CdGa4Sb4Te has a forbidden gap of 0.8 eV.

RuSb2 possesses a forbidden gap of 0.3 eV.

Mg3Sb1.4Bi0.6 is a narrow-gap material with a forbidden gap of 0.27 eV.

AgPbSbS3 is known to have a forbidden gap of 1.5 eV.

SrFe4Sb12 is metallic, so its forbidden gap is 0 eV.

The valence and conduction bands of Ca5Sb2(NH)2 are separated by 1.88 eV.